Laboratory data

GaSb (F-43m) | experimental | Vickers hardness 3.9 GPa